Measured properties

composition, source, value [% of Ru sites (nominal)]
"RuSe2 (Pa-3, powder): Solubility limit of Ir in pyrite RuSe2 made by solid-state reaction at 1100 °C, as the nominal share of Ru replaced (that sample refined to 16% Ir); with more Ir the product separates into pyrite RuSe2 and orthorhombic IrSe2", lab-measured, 20